Na₂Ga₂SiS₆
Band-gap energy: 3.93 eV

silver sulphite
Band-gap energy: 3.31 eV

CdLa₂S₄
Band-gap energy: 2.6 eV

Sm₂Mn₃Sb₄S₁₂
Band-gap energy: 1.5 eV

GeS0.46Se0.54
Band-gap energy: 1.36 eV

K₂Na₂Sn₃S₈
Band-gap energy: 2.38 eV

PtSbS
Band-gap energy: 0 eV

Li₂CdSiS₄
Band-gap energy: 3.76 eV

indium sulfide
Band-gap energy: 2.0 eV

La₄FeSb₂S₁₀
Band-gap energy: 1.0 eV